Table 8. Forbidden gap of some solids
Material	$E_g$ (eV)
Zn₄In₂S₇	2.79
Zn₃Ta₂O₈	4.5
K₂Zn₃Se₄	3.0
Zn₄B₆O₁₃	5.8
Cu2.09Zn1.06Ge0.95Se4	1.31
Ba₂ZnS₃	3.18
Zn0.33Cd0.67Se	1.99
Cu₂ZnSiTe₄	1.47
MgZn₂	0
Ni0.5Zn0.5Fe2O4	2.02